Values from experiment

## TaTe2 (C2/m): Te content x in TaSe2-xTex at which the monoclinic (C2/m) distortion of TaTe2 first shows in quenched crystals (Se replacing 25% of the Te); the distortion grows with more Te, and crystals with more Se (x = 1) are undistorted trigonal 1T
Measured results
value: 1.5 Te atoms per formula unit